Laboratory data

Fe3Ge (Pm-3m, by magnetisation measurements) | experimental | net moment 6.6 μB per formula unit